The conduction band of AgSb0.3Bi2.7S5 lies approximately 0.6 eV above its valence band.

For Sb₅O₇I, E_g = 3.3 eV.

What is the band gap of Sb₂Te₃? It is around 0.3 eV.

Take the band gap of CoSb₃ to be about 0.23 eV.